The gap of Al4SiC4 is around 2.5 eV.

What is the gap of Nb2CS2? It has none, as it is a metal.

The gap of CdCNi3 is 0 eV, as it is metallic.

For Nb2AlC, the gap is zero.

Another example is C5H6IN3O2, with a gap of 2.53 eV.

C4H8N2O3's gap is approximately 4.95 eV.